Some typical values of the band gap are 2.28 eV for CuH₃C₄IN, 2.92 eV for AgH₃C₄IN, 1.4 eV for C₂₆H₁₆, 2.66 eV for GdBrH₂, 2.53 eV for C₁₆H₂₄Cl₄CuN₂ and 7.4 eV for H₂O.